Laboratory data

composition & method & unit cell \\
\hline
USb (Fm-3m) & experiment & a = 6.176 Å, 29.45 Å³ per atom \\